Another example is K3Ta2S11, with a band gap of around 2.21 eV.

It takes 3.9 eV to lift an electron across the band gap of Li2ZnSiS4.

Consider RuS1.95, which has a band gap of around 1.36 eV.

Take the band gap of Hg3S2Cl2 to be about 2.56 eV.

Cu2CdSnS4's band gap is about 1.38 eV.

Consider RbZnAgS2, which has a band gap of approximately 2.05 eV.

The band gap in MgAl2S4 amounts to about 4.14 eV.

The band gap of PbS0.5Se0.5 (0.33 eV) is narrower than that of Sn2S3 (1.1 eV).

Cu3ScS3 is a semiconductor whose band gap is 1.86 eV.